Measured properties

formula & method & value [muB/Co] \\
\hline
CoS2 (Pa-3, 10 K): Saturation moment per Co atom in the ferromagnetic state (Co spins parallel), at 10 K & experiment & 0.83 \\